ZnTa2O6 (E_g = 4.36 eV) is a wide-gap material.

E_g(LiNb0.11Ta0.89O3) = 4.01 eV.

Ta3Rh has a band gap of 0 eV. It is a metal.

FeTa3S6 has no band gap: it is a metal.

Take the band gap of SrBi2Ta2O9 to be approximately 4.0 eV.

Consider CrTaO4, which has a band gap of 2.82 eV.

The band gap of TaIrGe (1.64 eV) is narrower than that of Li3TaO4 (4.65 eV).

Ta4AlC3 is a metal, with no band gap.

The valence and conduction bands of SrCaTa2(NO2)2 are separated by around 2.35 eV.